Experimental results

Measurements on C4H2O3N4Cl2 (P21/c, 100 K) yield a unit cell of 13.05 Å³ per atom. Measurements on ScFe6Ge4 (R-3m) yield a unit cell of a = 5.079 Å, c = 20.009 Å. Measurements on Bi2S2O (P4/nmm, powder) yield a unit cell of a = 3.961 Å, c = 13.808 Å. By experiment, one obtains for Na3Fe2SbO6 (C2/m, 298 K) a unit cell of 11.28 Å³ per atom. By experiment, one obtains for TaFeGa (P63/mmc) a unit cell of a = 4.945 Å. Measurements on C5H6O2N2 (Ibam, 123 K) yield a unit cell of a = 13.164 Å, b = 13.184 Å, c = 6.207 Å, 8.98 Å³ per atom. Measurements on Al3Ni2 (P-3m1) yield a unit cell of a = 4.036 Å, c = 4.9 Å. Measurements on ScRhGa (P63/mcm) yield a unit cell of c = 8.228 Å. Measurements on EuTmCuTe3 (Cmcm, orthorhombic KZrCuS3 type, Cmcm setting, 293 K) yield a unit cell of a = 4.305 Å, b = 14.302 Å, c = 11.168 Å. Measurements on K2Be2Si6O15 (Cmc21) yield a unit cell of a = 7.485 Å, b = 15.453 Å, c = 11.418 Å, 13.21 Å³ per atom. By experiment, one obtains for Lu2TiAl3 (R-3m, powder, 295 K) a unit cell of c = 13.382 Å. By experiment, one obtains for NaZnSb (P4/nmm) a unit cell of a = 4.442 Å. Measurements on YbCr(BO3)2 (R-3, powder, dolomite-type, hexagonal setting, 300 K) yield a unit cell of a = 4.747 Å, c = 15.406 Å. By experiment, one obtains for ZnC6O6N6H8 (P-1, 293 K) a unit cell of 13.05 Å³ per atom. Measurements on C10H14CoN4O8 (P-1, 100 K) yield a unit cell of 9.38 Å³ per atom. Measurements on C8H9BrOS (P-1, 296 K) yield a unit cell of 10.85 Å³ per atom.